NaH4C3N3O4 is an insulator whose energy gap is 5.06 eV. CaC6 has an energy gap of 0 eV. It is a metal. Consider C3H7NO2S, which has an energy gap of approximately 4.68 eV. BaC6 is a metal (Eg = 0 eV).